Values from experiment

Measurements on SmZnAsO (P4/nmm, powder) yield a unit cell of a = 4.003 Å, c = 8.903 Å.
By experiment, one obtains for CsHoCdTe3 (Cmcm, 293 K) a unit cell of a = 4.473 Å, b = 16.802 Å, c = 11.727 Å, 36.72 Å³ per atom.
By experiment, one obtains for C9H8O2S (P21/c, 293 K) a unit cell of 10.39 Å³ per atom.
By experiment, one obtains for RbNdP4O12 (P21/c) a unit cell of 13.86 Å³ per atom.